What is the gap of HfIrSi? It has none, as it is a metal.

Ir₃La is metallic, so its gap is 0 eV.

IrCr₃ has no gap: it is a metal.

IrMn₃ has a gap of 0 eV. It is a metal.

For calcium iridate, the gap is about 0.34 eV.

What is the gap of Y₃Ir? It has none, as it is a metal.

The gap of IrOs₃ is 0 eV, as it is metallic.

Ba₈Al₂IrO₁₄ is known to have a gap of 0.7 eV.

Zr₂Ir has a gap of 0 eV. It is a metal.

$E_g$(distrontium iridium tetroxide (Sr₂IrO₄)) = 0.62 eV.